Measured properties

Sm (R-3m, at the hexagonal sites, at 3 K, by nuclear forward scattering, on a polycrystalline foil, for Sm) by measurement -> hyperfine field 344 T
Co2MnSn (Fm-3m, at 10 K, by Mössbauer spectroscopy, for Sn) by measurement -> hyperfine field 10.5 T
Sr2YRuO6 (P21/c, by Mössbauer spectroscopy, for Ru) by measurement -> hyperfine field 59.5 T
EuIn2As2 (P63/mmc, at 5 K, by Eu Mössbauer spectroscopy, for Eu) by measurement -> hyperfine field 26.46 T
Al(FeB)2 (Cmmm, by Mössbauer spectroscopy, for Fe) by measurement -> hyperfine field 8.87 T
Fe (Im-3m, at 15 K, for Fe) by measurement -> hyperfine field 33.8 T
Cu2Eu (Imma, give or take 0.8, at liquid-helium temperature, by Mössbauer spectroscopy, for Eu) by measurement -> hyperfine field 18.9 T
FeAgO2 (R-3m, varying from 47.6 to 49.9 T along the cycloid, at 4.6 K, by Mössbauer spectroscopy, on a powder, for Fe) by measurement -> hyperfine field 48.5 T